Caesium fluoride (E_g = 9.9 eV) is an insulator.

The valence and conduction bands of K2Pb3C3O9F2 are separated by 4.32 eV.

With an energy gap of about 12.2 eV, magnesium difluoride is an insulator.

For EuAu5, the energy gap is zero.

The energy gap is 1.7 eV in trieuropium tetrasulfide, against 1.65 eV in europium sulphide (EuS).

KEuPSe4 is known to have an energy gap of 1.88 eV.

Eu2CuO4's energy gap is 1.7 eV.

ZnEuGeS4 possesses an energy gap of around 2.26 eV.

EuErCuS3 has an energy gap of 1.93 eV.